The accepted value for the energy gap of Pb2NbO2(SeO3)2Cl is 3.67 eV. Consider silver indium oxide (AgInO2), which has an energy gap of 1.92 eV. The energy gap of Cd2BiVO6 is approximately 2.78 eV. $E_g$(Nb8Cu2O21) = 1.65 eV. How wide is the energy gap in La2NiO4? It's approximately 4.0 eV. The energy gap in Sr2NiTeO6 amounts to about 3.71 eV. Another example is La(OH)SO4, with an energy gap of 5.18 eV. Pb4(BO3)2SO4 ($E_g$ = 3.65 eV) is a wide-gap material. For La4Ti3O12, the energy gap is about 3.9 eV. How wide is the energy gap in Na2CaV4O12? It's approximately 2.92 eV.